SmOCl has a band gap of 4.74 eV. Ba3Fe2O5Cu2S2 is a semiconductor. Its band gap is 1.03 eV. The valence and conduction bands of LiNb3O8 are separated by approximately 3.71 eV. What is the band gap of EuO? It is about 1.12 eV. What is the band gap of Li2TiTeO6? It is 3.67 eV. CuAlGaO4 has a band gap of about 1.87 eV. YVO4's band gap is 3.7 eV. The band gap of Sr2FeGe2S6O (2.24 eV) is narrower than that of NdVO4 (zircon) (3.72 eV). The band gap of InBO3 is 5.3 eV.